Laboratory data

formula & method & value [Sc atoms per site] \\
\hline
BaTiO3 (P63/mmc, 6-layer polytype, powder): Fraction of the corner-sharing octahedral Ti sites (2a) occupied by Sc in 6H BaTi0.8Sc0.2O2.9 (random substitution would give 0.2) & experiment & 0.526 \\